Measured properties

As measured, CdSe (F-43m, below 200 K, from the photoluminescence's thermal quenching, on a film) is found to have an exciton binding of 0.016 eV.
As measured, LiF (Fm-3m, an estimate from experimental data aided by calculation) is found to have an exciton binding of 1.6 eV.